Some typical values of the band gap are 0.94 eV for Ca5Bi2(NH)2, 2.2 eV for Li3N, 0 eV for NbN and 0.93 eV for Ti3N4.